Measured properties

Researchers measured LaCrGe3 (P63/mmc, polycrystal, calorimetric) and found that its Debye temperature is 253 K. Researchers measured Se (P3121) and found that its Debye temperature is 152.5 K. Researchers measured Ca2CuO3 (Immm, calorimetric) and found that its Debye temperature is 521 K. Researchers measured Ti0.1867Hf0.1867Ta0.1867Nb0.44 (Im-3m, calorimetric) and found that its Debye temperature is 205.8 K. Researchers measured Ga6Te10Pb (P3121, polycrystal, 98% dense, elastic) and found that its Debye temperature is 164 K. When AlBMo (Cmcm, from the low-temperature heat capacity, on a polycrystal) is measured, the Debye temperature is 676 K. When CaF2 (Fm-3m, elastic) is measured, the Debye temperature is 514 K. Researchers measured Nb4SiNi (P4/mcc, calorimetric) and found that its Debye temperature is 415 K. When LuGeAu (P63mc, calorimetric) is measured, the Debye temperature is 247 K. Researchers measured LuOs2 (P63/mmc, hexagonal Laves C14, MgZn2-type, calorimetric) and found that its Debye temperature is 270 K. Researchers measured ThGa4Co (Cmcm, calorimetric) and found that its Debye temperature is 288 K. Researchers measured ZnTe (F-43m, elastic) and found that its Debye temperature is 220 K. When ZrSiO4 (I41/amd, elastic) is measured, the Debye temperature is 718 K. Researchers measured LaPtSi3 (I4mm, powder, tetragonal BaNiSn3-type, calorimetric) and found that its Debye temperature is 344 K. When GaN (P63mc, wurtzite, elastic, 0 K) is measured, the Debye temperature is 636 K. Researchers measured CaGa6Te10 (R32, polycrystal, 96% dense, elastic) and found that its Debye temperature is 171.3 K. Researchers measured Sr2RuO4 (I4/mmm, calorimetric) and found that its Debye temperature is 410 K. When BaGe3 (I4/mmm, polycrystal, calorimetric) is measured, the Debye temperature is 266 K. Researchers measured MnSi (P213, elastic) and found that its Debye temperature is 660 K. Researchers measured BaSnS2 (P21/c, powder, monoclinic, calorimetric) and found that its Debye temperature is 198 K. Researchers measured LaPd2Ge2 (I4/mmm, ThCr2Si2-type tetragonal, calorimetric) and found that its Debye temperature is 283 K. Researchers measured C2CoTh (Amm2, roughly, from the low-temperature heat capacity, on a polycrystal) and found that its Debye temperature is 449 K. When LaCu2Si2 (I4/mmm, polycrystal, calorimetric) is measured, the Debye temperature is 410 K. Researchers measured CuInTe2 (I-42d, calorimetric) and found that its Debye temperature is 195 K.